Band gap
- CeAgSb₂: 0 eV
- CeIr₃: 0 eV
- CeCoIn₅: 0 eV
- CeCd₃P₃: 0.75 eV
- Cs2NaLu0.995Ce0.005Br6: 6.46 eV
- CeFeGe₃: 0 eV